TmMo₆Se₈ is a metal, with no gap.

MoP₂ is metallic, so its gap is 0 eV.

Eg(Sr₂MgMoO₆) = 2.7 eV.

MoTe₂ is known to have a gap of 1.0 eV.

What is the gap of Mo₆S₃Br₆? It is around 1.64 eV.

Eg(YMoB₄) = 0.28 eV.

Sr₂CaMoO₆ has a 2.7 eV gap.

The gap of Be₂₂Mo is 0 eV, as it is metallic.

With a gap of 4.5 eV, NaAl(MoO₄)₂ is a wide-gap material.

The valence and conduction bands of NiMoO₄ (C2/m) are separated by around 2.2 eV.